Values from experiment

BrF5 (Cmc21) was studied experimentally, and its melting point equals 213 K.
ThNi (Pnma) was studied experimentally, and its melting point equals 1470 K.